- Mn2Te3O8 (C2/c): unit cell (measured) a = 12.87 Å, b = 5.381 Å, c = 11.888 Å
- NaFe0.944Co0.056As (P4/nmm, 298 K): unit cell (measured) a = 3.95 Å, c = 7.035 Å
- LiEu2IrO6 (P21/c): unit cell (measured) a = 5.355 Å, b = 5.754 Å
- NdInAg2 (Fm-3m): unit cell (measured) a = 7.044 Å
- AgAlS2 (I-42d): unit cell (measured) a = 5.695 Å, c = 10.26 Å
- C8H12O3 (P-1, 295 K): unit cell (measured) 9.09 Å³ per atom
- Li2ZnGeSe4 (Pc, 296 K): unit cell (measured) a = 6.551 Å, b = 6.859 Å
- LaMn2Si1.16Ge0.84 (I4/mmm, 295 K): unit cell (measured) a = 4.148 Å, c = 10.742 Å
- Sm5Br11 (P21/m): unit cell (measured) 31.68 Å³ per atom
- TmOs2Si2 (I4/mmm): unit cell (measured) c = 9.621 Å
- ErRhSn (P-62m): unit cell (measured) a = 7.533 Å, c = 3.722 Å
- Li2Si2O5 (Ccc2): unit cell (measured) a = 5.8 Å, b = 14.66 Å, c = 4.806 Å
- NaLaSiS4 (P21/c, 221 K): unit cell (measured) b = 10.47 Å
- Dy2Ni2Ga0.8Al0.2 (Immm): unit cell (measured) a = 4.176 Å, b = 5.361 Å, c = 8.277 Å
- ScZn (Pm-3m): unit cell (measured) a = 3.35 Å, 18.80 Å³ per atom
- AsH14C5NO4 (P21, 293 K): unit cell (measured) 9.00 Å³ per atom
- YI3 (R-3, powder): unit cell (measured) c = 20.88 Å
- SbSI (Pnma, nanostructure, 298 K): unit cell (measured) a = 8.58 Å
- CaB2Si2O8 (Pnma, danburite (orthorhombic Pnam), Pnam setting, 300 K): unit cell (measured) a = 8.038 Å, b = 8.752 Å, c = 7.73 Å
- Tl2CuI3 (Pnnm): unit cell (measured) a = 9.196 Å, b = 9.552 Å, c = 9.336 Å, 34.17 Å³ per atom
- NbP (I41md): unit cell (measured) a = 3.334 Å, c = 11.373 Å
- SrNa2SiS4 (R3c, 296 K): unit cell (measured) a = 23.486 Å
- Co1.7MnGa1.3 (Fm-3m): unit cell (measured) a = 5.799 Å
- K2EuSiSe5 (P21/c, 171 K): unit cell (measured) 28.44 Å³ per atom